BaMn₂Sb₂ is a narrow-gap material whose band gap is around 0.41 eV. BiMnVO₅ is a semiconductor. Its band gap is 1.8 eV. The band gap of MnU₆ is 0 eV, as it is metallic. LaMnO₃ exhibits a band gap of around 1.1 eV. MnO exhibits a band gap of approximately 3.6 eV. The valence and conduction bands of Li₃CaMnN₃ are separated by about 1.19 eV. Consider MnCd₄Te₅, which has a band gap of about 1.72 eV. For Mn, the band gap is zero. Take the band gap of Cu₂MnSnSe₄ to be 0.88 eV. What is the band gap of UMn₂? It has none, as it is a metal.